Bandgap
- LaErS₃: 1.6 eV
- Er: 0 eV
- CdEr₂S₄: 1.8 eV
- EuErCuSe₃: 1.79 eV
- ErMn₆Sn₆: 0 eV
- ErPdSb: 0.28 eV
- SrEr₂S₄: 3.54 eV
- ErIr₄B₄: 0 eV
- Eu(MgBi)₂: 0.3 eV
- Na₈Eu₂(Ge₂S₆)₂: 2.15 eV